The band gap of Y2Mo4O15 is about 3.5 eV. For molybdenum, the band gap is zero. Consider YMoB4, which has a band gap of approximately 0.28 eV. NaMo6S8 is a metallic conductor, and has no band gap. Bi2Mo0.94W0.06O6 is a semiconductor whose band gap is 2.56 eV. For Ca0.95Mn0.05MoO4, the band gap is 3.76 eV. Mo4Ru2Se8's band gap is 1.3 eV. For Mo0.91W0.09Te2, the band gap is 0.98 eV. For Mo6Te8, the band gap is zero. What is the band gap of AlBMo? It has none, as it is a metal.